Values from experiment

PaO (Fm-3m) | measured | unit cell a = 4.92 Å, 14.9 Å³ per atom
NdH5Se2O8 (P21/c, 293 K) | measured | unit cell 12.2 Å³ per atom
C30H18 (C2/c, 173.15 K) | measured | unit cell a = 22.54 Å, b = 5.36 Å, c = 16.75 Å
Cu (Fm-3m) | measured | unit cell a = 3.62 Å, 11.8 Å³ per atom
BaAlGeH (P3m1, powder, 295 K) | measured | unit cell a = 4.34 Å
K2Zn3SiAs4 (I4/mmm, 173 K) | measured | unit cell a = 4.06 Å, c = 14.26 Å
BaZn2As2 (I4/mmm, film) | measured | unit cell a = 4.13 Å
Cs2NaYCl6 (Fm-3m) | measured | unit cell a = 10.74 Å, 31.0 Å³ per atom